How wide is the band gap in PbHg₃Ti₄O₁₂? It's about 2.12 eV. For Hg(CNO)₂, Eg = 4.4 eV. The conduction band of Tl₂HgGeSe₄ lies 1.28 eV above its valence band. How wide is the band gap in Tl₂Hg₃Se₄? It's about 1.57 eV. KHgAs is a narrow-gap material. Its band gap is 0.14 eV. Cs₂Hg₆S₇ is a semiconductor whose band gap is 1.63 eV.